Cr (Im-3m): Critical V fraction x in Cr1-xVx at which the Néel temperature of the spin-density-wave antiferromagnet, falling about linearly from 311 K in pure Cr, reaches zero | measured | value 0.04 atomic fraction of V